The energy gap is 3.14 eV for Sr3Sc2Cu2S2O5, 3.86 eV for Ag2SO4, 1.55 eV for CaMnO3, 1.8 eV for Ag2GeO3, 4.94 eV for K2HC3N3O3, 7.8 eV for MgO, 2.3 eV for GeFe2O4, 9.0 eV for B2O3, 0.95 eV for AgBiSeO and 3.25 eV for TeO3.